- H3C3S2N2 (C2/c, 293 K): unit cell (measured) 13.40 Å³ per atom